Values from experiment

compound, source, value [mJ/m^2]
"CrCoNiFe (Fm-3m, fcc solid solution, 293 K): earlier neutron value at 293 K", experimental, 32.5